The accepted value for the band gap of SiBiTe3 is about 0.25 eV. It takes 3.47 eV to lift an electron across the band gap of NaBi(WO4)2.